Experimental results

formula & method & unit cell \\
\hline
Hf1.04Mn1.06P0.90 (Pnma, 293 K) & experiment & a = 6.326 Å, b = 3.63 Å, c = 7.409 Å \\
VH14C4N2Cl2O (C2/c, 180 K) & experiment & 10.23 Å³ per atom \\
K(NiS)2 (I4/mmm, powder, 300 K) & experiment & a = 3.792 Å, c = 12.819 Å \\
Hg5Cl2O4 (Ibam) & experiment & a = 6.105 Å, b = 11.619 Å, c = 11.71 Å, 18.88 Å³ per atom \\
Ba2Ni9B6 (R-3c) & experiment & a = 10.029 Å, c = 14.533 Å, 12.41 Å³ per atom \\
C2H8N8O4 (P-1, 295 K) & experiment & a = 4.369 Å, b = 9.404 Å, c = 10.742 Å \\
Sb8Te9 (R-3m, 293 K) & experiment & a = 4.274 Å, c = 102.69 Å, 31.85 Å³ per atom \\
Sr2CaMoO6 (P21/c, powder, 295 K) & experiment & b = 5.848 Å \\
Co0.25Ni0.75Cr2O4 (Fd-3m, cubic spinel, 300 K) & experiment & a = 8.32 Å \\
DyGa1.24Si0.76 (I41/amd, 120 K) & experiment & a = 4.081 Å \\
Zn0.98Cu0.02Ga2O4 (Fd-3m) & experiment & a = 8.333 Å \\
Mn2SnC9ClO9 (P21/c) & experiment & 16.97 Å³ per atom \\
SrBiAu (P63/mmc, 295 K) & experiment & a = 4.792 Å, c = 8.674 Å \\
Tm3Rh2In4 (P-6, powder) & experiment & a = 7.816 Å, c = 3.67 Å \\
ErTaO4 (P2/c, powder, 300 K) & experiment & b = 5.439 Å \\
GdMnGe (Pnma) & experiment & a = 7.14 Å, b = 4.17 Å, c = 8.2 Å, 20.35 Å³ per atom \\
AgPrMo2O8 (I-4) & experiment & a = 5.319 Å, c = 11.653 Å \\
C10H8Br2CdN2 (Cmmm, 293 K) & experiment & a = 11.787 Å, b = 12.554 Å, c = 3.924 Å, 12.62 Å³ per atom \\
Li3P (P63/mmc, 167 K) & experiment & a = 4.229 Å, c = 7.557 Å, 14.63 Å³ per atom \\
Li3CeBi2 (P-3m1, 200 K) & experiment & a = 4.679 Å, c = 7.478 Å, 23.63 Å³ per atom \\
Na3Ca3AlSb4 (P63mc, 200 K) & experiment & a = 10.012 Å, c = 7.604 Å, 30.01 Å³ per atom \\
Li4Ti5O12 (Fd-3m) & experiment & a = 8.352 Å \\
Ho6FeBi2 (P-62m) & experiment & a = 8.213 Å, c = 4.16 Å \\
NaFeAs (P4/nmm, tetragonal 111-type) & experiment & a = 3.947 Å \\
Ni0.995Al0.005O (Fm-3m, film) & experiment & a = 4.16 Å \\
Bi1.94Cr0.06S3 (Pnma, doped, orthorhombic bismuthinite) & experiment & a = 11.28 Å, b = 3.94 Å, c = 11.08 Å \\
BaNaFe2F9 (P21/c) & experiment & 13.61 Å³ per atom \\
Fe3C (Pnma) & experiment & a = 5.079 Å, b = 6.73 Å, c = 4.514 Å, 9.64 Å³ per atom \\
H5C2Cl (P21/c, 120 K) & experiment & 11.05 Å³ per atom \\
Ca0.9642La0.0306Pr0.0052F2.0358 (Fm-3m) & experiment & a = 5.485 Å \\
Sn(Mo3S4)2 (R-3, powder) & experiment & a = 9.174 Å, c = 11.367 Å \\
Ta (Pm-3n, powder, A15 (beta-W type), 293 K) & experiment & a = 5.295 Å \\